Table 8. Band gap of some solids
Material	$E_g$ (eV)
Cu0.75Ag0.2InTe2	0.93
In0.82Ga0.18As	0.54